How wide is the bandgap in Ba4Hf1.056Zr2.944S12? It's 1.88 eV. PbS0.5Se0.5's bandgap is around 0.33 eV.